Band gap
- PbHg3Ti4O12: 2.12 eV
- Pb19As26S58: 1.59 eV